By experiment, one obtains for Ga2O3 (C2/m, 298 K) a formation enthalpy of -1089 kJ/mol. Measurements on Cs2UO4 (I4/mmm, 298.15 K) yield a formation enthalpy of -1930 kJ/mol.